Cs2HgSe2 is characterized by a gap of approximately 2.9 eV. Consider CsHf0.5W1.5O6, which has a gap of 3.5 eV.